Li5AlSe4 (P21/m, monoclinic Li5GaS4-type, 296 K) | experimental | unit cell a = 6.545 Å, b = 8.233 Å, c = 7.184 Å